RbLaSe2 (R-3m, 153 K) by measurement -> unit cell a = 4.431 Å, c = 23.71 Å
Ti0.955Ta0.045O2 (I41/amd, film, 293 K) by measurement -> unit cell a = 3.793 Å, c = 9.498 Å